Laboratory data

## V2GeC0.5N0.5 (P63/mmc, 300 K)
Experimental results
resistivity: 93 μΩ cm

## LuH2 (Fm-3m, cubic fluorite, 295 K)
Experimental results
resistivity: 9.3 μΩ cm

## Ta7Fe3B8 (P6/mmm, polycrystal, 300 K)
Experimental results
resistivity: 55 μΩ cm

## CeAl3Ni2 (P6/mmm, polycrystal, 295 K)
Experimental results
resistivity: 50 μΩ cm

## LaPt3Si (P4mm, polycrystal, 295 K)
Experimental results
resistivity: 57.3 μΩ cm

## RuO2 (P42/mnm, along c, 295 K)
Experimental results
resistivity: 36 μΩ cm

## PtSe2 (P-3m1, hexagonal layered, in the basal plane, 295 K)
Experimental results
resistivity: 130 μΩ cm

## Al13Co4 (Pmn21, along a, 295 K)
Experimental results
resistivity: 69 μΩ cm

## CaFeAsF (P4/nmm, in the basal plane, 295 K)
Experimental results
resistivity: 1900 μΩ cm

## Tl5Te3 (I4/mcm, 300 K)
Experimental results
resistivity: 250 μΩ cm

## Ce(AgGe)2 (I4/mmm, in the basal plane, 295 K)
Experimental results
resistivity: 52 μΩ cm

## ScGeAu (P63mc, polycrystal, 300 K)
Experimental results
resistivity: 60 μΩ cm

## SrRuO3 (Pnma, film, 25 nm, orthorhombic perovskite, 295 K)
Experimental results
resistivity: 190 μΩ cm

## Mo0.12Ta0.88 (Im-3m, 273 K)
Experimental results
resistivity: 19.9 μΩ cm

## Nb4.77Te4 (I4/m, along c, 300 K)
Experimental results
resistivity: 231 μΩ cm

## K8Na3Tl13 (R-3m, 293 K)
Experimental results
resistivity: 69 μΩ cm

## KCu4Se3 (P4/mmm, 300 K)
Experimental results
resistivity: 180 μΩ cm

## CaCu1.86P2 (I4/mmm, 295 K)
Experimental results
resistivity: 47 μΩ cm

## V2AlC (P63/mmc, 300 K)
Experimental results
resistivity: 25 μΩ cm

## WO2 (P21/c, film, 25 nm, monoclinically distorted rutile, 295 K)
Experimental results
resistivity: 820 μΩ cm